Reported measurements

[measured] DyMnO3 (P63cm, hexagonal): unit cell = a = 6.189 Å, c = 11.461 Å
[measured] CH(NH2)2SnI3 (P4/mbm, tetragonal perovskite (beta), 200 K): unit cell = a = 8.882 Å
[measured] C8H28F6N2O4V2 (P-1): unit cell = a = 7.012 Å, b = 8.119 Å, c = 9.047 Å
[measured] Ba2YRuO6 (Fm-3m, powder, 297.5 K): unit cell = a = 8.336 Å
[measured] NaO (P-62m): unit cell = a = 6.208 Å, c = 4.46 Å, 12.40 Å³ per atom
[measured] C14H13NO2 (P-1, 296 K): unit cell = 9.79 Å³ per atom
[measured] BaZnPF (P4/nmm, 293 K): unit cell = a = 4.156 Å, c = 9.457 Å, 20.42 Å³ per atom
[measured] PH10C6NO3 (P21/c, 293 K): unit cell = 9.83 Å³ per atom
[measured] CrFeC16N2ClO3 (P21/c): unit cell = 16.50 Å³ per atom
[measured] ZrH2 (I4/mmm): unit cell = a = 3.495 Å, c = 4.463 Å, 9.09 Å³ per atom
[measured] Sr3TiFeO6.76 (I4/mmm): unit cell = a = 3.89 Å, c = 20.279 Å
[measured] AgErMo2O8 (I-4): unit cell = a = 5.205 Å, c = 11.418 Å
[measured] K2CuC2O6 (Fdd2): unit cell = a = 11.425 Å, b = 17.658 Å, c = 6.154 Å, 14.11 Å³ per atom
[measured] CuCoMnGa (F-43m, powder): unit cell = a = 5.847 Å
[measured] C4H9I2Si (P-1, 293 K): unit cell = 13.87 Å³ per atom
[measured] W18O49 (P2/m): unit cell = 13.13 Å³ per atom